| Crystal | Bandgap (eV) |
|---|---|
| Te₂V₂O₉ | 2.0 |
| Bi₅O₇I | 2.59 |